YFe2SiC is a metal ($E_g$ = 0 eV). FeCo is a metal, with no band gap. KFeS2 is characterized by a band gap of 0.35 eV. FeNb4Se8 has no band gap: it is a metal. Al8Fe4Np has a band gap of 0 eV. It is a metal. The conduction band of Ca2FeOsO6 lies 1.2 eV above its valence band. UFe2Ge2 is a metal ($E_g$ = 0 eV). Cs2NaFeCl6 possesses a band gap of around 2.07 eV. Lu(FeGe)2 is a metal ($E_g$ = 0 eV). FeC2(SN)2 exhibits a band gap of 3.2 eV.